- Nb3Si (Pm-3n): Slope dTc/dP of the superconducting transition temperature of A15 Nb3Si under hydrostatic pressure, linear from 0 to 20 kbar (2 GPa); negative means Tc falls as pressure rises: value (measured) -2.67 1e-5 K/bar